| Compound | Forbidden gap (eV) |
|---|---|
| Y4O4Se2.83 | 1.28 |
| Y6Si2.5S14 | 2.4 |
| Bi0.5Y0.5VO4 | 2.7 |
| yttrium titanium oxysulfide | 1.9 |
| Y3Ir | 0 |
| yttrium diboride (YB2) | 0 |
| La0.75Y0.25 | 0 |
| Y6Ge2.5S14 | 1.71 |
| Cu3YTe3 | 0.72 |
| YVO3 | 1.7 |